Ca0.95Mn0.05MoO4 is a wide-gap material whose band gap is around 3.76 eV. MnAl₆ is a metal ($E_g$ = 0 eV). The band gap in AgMnO₂ amounts to 1.43 eV. CaMnBi₂ is a metal, with no band gap. How wide is the band gap in Mn₂V₂O₇? It's approximately 1.75 eV. Li₂MnSnSe₄ has a 2.03 eV band gap. Yb(MnSb)₂ is a narrow-gap material whose band gap is around 0.4 eV. The valence and conduction bands of Cu₂MnSnS₄ are separated by about 1.59 eV. $E_g$(NaSn0.5Mn0.5S2) = 0.7 eV. Cd0.95Mn0.05Te has a band gap of 1.66 eV.